Gap
- ytterbium monosulfide: 1.0 eV
- Rb₂AgPS₄: 2.6 eV
- Sr₂ScO₃CuS: 3.17 eV
- KCu₄S₃: 0 eV
- SrCdSiS₄: 3.61 eV
- SnS1.6Se0.4: 1.9 eV